Measured properties

## Ca2InTaO6 (P21/c, powder)
Measured results
unit cell: a = 5.53 Å, b = 5.71 Å

## YSi2 (P6/mmm)
Measured results
unit cell: a = 3.85 Å, c = 4.14 Å, 17.7 Å³ per atom

## CaH4SO6 (C2/c, 150 K)
Measured results
unit cell: 10.2 Å³ per atom

## CeIr3Ge7 (R-3c, rhombohedral ScRh3Si7 type, hexagonal setting)
Measured results
unit cell: a = 7.89 Å, c = 20.78 Å

## CuH2PbSO6 (P21/m)
Measured results
unit cell: 11.4 Å³ per atom

## NH11ReB10C4O3Cl (P1, 110 K)
Measured results
unit cell: 11.1 Å³ per atom

## Fe3P2H8O12 (P21/c, 4 K)
Measured results
unit cell: 8.9 Å³ per atom

## C13H8S (P21/c, 293 K)
Measured results
unit cell: 10.7 Å³ per atom

## V3Ge (Pm-3n)
Measured results
unit cell: a = 4.78 Å, 13.7 Å³ per atom

## Ce0.8La0.2O1.9 (Fm-3m)
Measured results
unit cell: a = 5.46 Å

## Ca2AlF7 (Pnma)
Measured results
unit cell: a = 7.68 Å, b = 7 Å, c = 9.55 Å, 12.8 Å³ per atom

## Sr2Mn3As2O2 (I4/mmm)
Measured results
unit cell: c = 18.84 Å